Table 8. Band gap of some solids
Material	E_g (eV)
WB	0
V3B2	0
UB12	0
TaB2	0